Some typical values of the band gap are 2.17 eV for Cs5P5Se12, 1.87 eV for Cd2P3Cl, 0.08 eV for CeRu4P12, 5.16 eV for Ca5(PO4)2(SiO4), 1.1 eV for IrP2 and 2.3 eV for C22H18NPCuI.